BaTa2O6 is characterized by a band gap of 4.1 eV.

Going from K3Ta2S11 to KTaO3 (perovskite), the band gap rises from 2.21 eV to 3.57 eV.

For Ta3Al, the band gap is zero.

PbTaSe2 has no band gap: it is a metal.

It takes 1.99 eV to lift an electron across the band gap of CsTaGeS5.

With a band gap of approximately 0.27 eV, Ta2NiS5 is a narrow-gap material.

NiTa2 is a metallic conductor, and has no band gap.

The accepted value for the band gap of RbTaN2 is about 2.5 eV.

The valence and conduction bands of BaTa2V2O11 are separated by 2.36 eV.